Reported measurements

[lab-measured] Al0.8Sc0.2N (P63mc, film, absorption edge from spectroscopic ellipsometry): band gap = 5.0 eV
[lab-measured] LaPdBi (F-43m, polycrystal, thermal activation of resistivity above room temperature): band gap = 0.05 eV
[lab-measured] Pb0.85Sn0.15Te (Fm-3m, optical absorption edge, 0 K): band gap = 0.11 eV
[lab-measured] CuIn0.91Al0.09Se2 (I-42d, film, long-wavelength edge of solar-cell quantum efficiency): band gap = 1.1 eV
[lab-measured] Al0.097Ga0.903As (F-43m, zinc blende, photoluminescence, 293 K): band gap = 1.51 eV
[lab-measured] RbCl (Fm-3m): band gap = 8.5 eV
[lab-measured] CuGa0.7In0.3S2 (I-42d, film, optical absorption): band gap = 2.0 eV
[lab-measured] CdGeP2 (I-42d): band gap = 1.72 eV
[lab-measured] SnGe7 (Fd-3m, photoluminescence peak, 295 K): band gap = 0.46 eV
[lab-measured] C18H12 (P-1, upper end of the quoted range of measured gaps): band gap = 3.4 eV
[lab-measured] CuGa0.25In0.75Se2 (I-42d, absorption edge from reflectance and transmittance): band gap = 1.17 eV
[lab-measured] ScCuS2 (P3m1, optical absorption): band gap = 1.8 eV
[lab-measured] CdSe (P63mc, film, hexagonal (wurtzite), optical transmission and reflection): band gap = 1.7 eV
[lab-measured] Ti0.95Sn0.05O2 (I41/amd, nanostructure, UV-vis absorption): band gap = 3.22 eV
[lab-measured] V2PO5 (C2/c, thermal activation of resistivity): band gap = 0.48 eV
[lab-measured] W0.97Zn0.03O3 (P21/c, doped, monoclinic, UV-Vis diffuse reflectance): band gap = 2.97 eV
[lab-measured] Cd0.99Gd0.01SiO3 (P21/c, synchrotron VUV-UV luminescence excitation edge): band gap = 5.4 eV
[lab-measured] CuC0.952S0.952N0.952Br0.048 (R3m, 3-layer polytype, film, UV-vis absorption): band gap = 3.79 eV
[lab-measured] MgFe4NiO8 (Fd-3m, diffuse reflectance): band gap = 1.85 eV
[lab-measured] SnO2 (P42/mnm, powder, UV-Vis absorption): band gap = 3.53 eV
[lab-measured] Te (P3221, film, 4.5 nm, optical absorption edge): band gap = 0.6 eV
[lab-measured] AgGaSe2 (Pna21, nanostructure, UV-vis absorption edge extrapolation): band gap = 1.83 eV
[lab-measured] Ti(Bi3O5)4 (I23, optical absorption edge): band gap = 3.1 eV
[lab-measured] ZnCu2GeS4 (Pmn21, polarized absorption, 10 K): band gap = 2.07 eV
[lab-measured] Zn0.978Y0.022O (P63mc, film, optical absorption edge): band gap = 3.23 eV
[lab-measured] Ba2CaWO6 (I4/m, powder, diffuse reflectance): band gap = 3.6 eV
[lab-measured] InI3 (R-3, powder, diffuse reflectance): band gap = 2.01 eV
[lab-measured] GaAs0.72Sb0.28 (F-43m, film, 4.1 nm, room-temperature photoluminescence, 300 K): band gap = 1.07 eV
[lab-measured] Bi1.5Sb0.5YO4Cl (P4/mmm, diffuse reflectance): band gap = 2.1 eV
[lab-measured] TiSe2 (P-3m1, 1T, normal state (1x1x1), earlier equilibrium experiments, 300 K): band gap = 0.07 eV
[lab-measured] CsBaAsS4 (Pnma, powder, orthorhombic, TlEuPS4 type, UV-vis diffuse reflectance, 300 K): band gap = 2.91 eV
[lab-measured] CdTe (F-43m, optical transmission cut-on (absorption edge), 300 K): band gap = 1.46 eV